SrIr4In2Ge4 ($E_g$ = 0.25 eV) is a narrow-gap material.

Ir3Th is a metal ($E_g$ = 0 eV).

Pr3IrO7 ($E_g$ = 0.5 eV) is a semiconductor.

U3Ir has a band gap of 0 eV. It is a metal.

LaIr2Si2 has no band gap: it is a metal.

The band gap of iridium triiodide is 1.49 eV.

GeIrLa has a band gap of 0 eV. It is a metal.

IrSiZr is a metallic conductor, and has no band gap.

Calcium iridate ($E_g$ = 0.34 eV) is a narrow-gap material.

IrZn2 is metallic, so its band gap is 0 eV.